Bandgap
- strontium yttrium niobate: 3.9 eV
- SrTb2S4: 2.88 eV
- strontium indium oxide (SrIn2O4): 3.6 eV
- strontium monoaluminate: 6.5 eV
- Sr(ZnN)2: 1.6 eV
- Sr(RuO3)2: 0.4 eV